How wide is the bandgap in CaBi₄Ti₄O₁₅? It's approximately 3.36 eV. For Ti0.9532V0.0468O2, E_g = 3.12 eV. With a bandgap of 3.5 eV, Sm₂Ti₂O₇ is a wide-gap material. The accepted value for the bandgap of TiO₂ (rutile) is about 3.0 eV. Another example is BaTiS₃, with a bandgap of 0.3 eV. TiAl is a metallic conductor, and has no bandgap. The bandgap of Ti0.997V0.003O2 is approximately 3.16 eV. Another example is Sr₃Ti₂O₅F₄, with a bandgap of 3.51 eV. The bandgap in TiOCl amounts to 1.8 eV. SrTi(PO₄)₂ is a wide-gap material whose bandgap is around 3.6 eV.